DyMg2 (P63/mmc, at 2.4 K, by neutron diffraction, on a polycrystal) by measurement -> magnetic order ferromagnetic
NaFeF3 (Cmcm, at low temperature) by measurement -> magnetic order antiferromagnetic
Cd2Os2O7 (Fd-3m, pyrochlore) by measurement -> magnetic order antiferromagnetic
Sr2MnSi2O7 (P-421m, powder, melilite-type) by measurement -> magnetic order antiferromagnetic
GaNMn3 (Pm-3m, powder, cubic antiperovskite, 5 K) by measurement -> magnetic order antiferromagnetic
Sr2CuO3 (Immm, orthorhombic, linear Cu-O chains, 2 K) by measurement -> magnetic order antiferromagnetic
FeRh (Pm-3m, B2 (CsCl type)) by measurement -> magnetic order antiferromagnetic
Ge2PrRu2 (I4/mmm, of the Pr moments, for Pr) by measurement -> magnetic order ferromagnetic
DyGe2Pt (Immm, by neutron diffraction) by measurement -> magnetic order antiferromagnetic
Cr2Al (I4/mmm, powder, tetragonal MoSi2 type, 298 K) by measurement -> magnetic order antiferromagnetic
GdGa2 (P6/mmm, incommensurate, with k = (0.39, 0.39, 0), at 2 K, by neutron diffraction, on a powder) by measurement -> magnetic order antiferromagnetic
SrCr2As2 (I4/mmm, in a G-type pattern, at 12 K, by neutron diffraction, on a polycrystal) by measurement -> magnetic order antiferromagnetic
ZnCu3H6Cl2O6 (R-3m, down to 0.05 K) by measurement -> magnetic order none
CeBRh3 (Pm-3m, down to about 2 K, by magnetic susceptibility, on a polycrystal) by measurement -> magnetic order none
Pd (Fm-3m) by measurement -> magnetic order none
Li2NiW2O8 (P-1, powder, triclinic, 1.5 K) by measurement -> magnetic order antiferromagnetic
YCo12B6 (R-3m) by measurement -> magnetic order ferromagnetic
BaCuTe2O6 (P4132, cubic ACuTe2O6 type) by measurement -> magnetic order antiferromagnetic
La3Ni2O7 (Cmcm, a spin-density wave, by nuclear magnetic resonance, on a single crystal, at low temperature) by measurement -> magnetic order antiferromagnetic
CaFe(SiO3)2 (C2/c, at low temperature) by measurement -> magnetic order antiferromagnetic
CaMn2As2 (P-3m1, down to 1.8 K, by magnetic susceptibility, on a single crystal) by measurement -> magnetic order antiferromagnetic
EuPd3S4 (Pm-3n, powder, cubic NaPt3O4 type) by measurement -> magnetic order antiferromagnetic
Ta2VO6 (P42/mnm, k = (1/2, 0, 1/2), at low temperature) by measurement -> magnetic order antiferromagnetic
Yb5Ge4 (Pnma) by measurement -> magnetic order antiferromagnetic
UGe2 (Cmmm, orthorhombic ZrGa2-type) by measurement -> magnetic order ferromagnetic
SmSbTe (P4/nmm, tetragonal PbFCl-type (ZrSiS family)) by measurement -> magnetic order antiferromagnetic
Nd2ZnIrO6 (P21/c, powder, monoclinic double perovskite, 4 K) by measurement -> magnetic order antiferromagnetic
GdCrO3 (Pnma, of the Cr moments, at low temperature, for Cr) by measurement -> magnetic order antiferromagnetic
Gd3Ga5O12 (Ia-3d, at low temperatures) by measurement -> magnetic order none
GdCu (Pm-3m, in a C-type pattern, by neutron diffraction, at low temperature) by measurement -> magnetic order antiferromagnetic
Y2Ni3Si5 (Ibam, down to 4.2 K) by measurement -> magnetic order none
Sc(FeGe)6 (P6/mmm, in an A-type pattern, on a polycrystal) by measurement -> magnetic order antiferromagnetic